Table 6. Band gap of some solids
Material	$E_g$ (eV)
Ba3SiSe5	2.58
CsBaAsS4	2.91
Ba8Sn4S15	2.31
Ba3In2Ag2Se2O5	1.44
BaLa4Ti4O15	3.85
BaBi4Ti4O15	3.3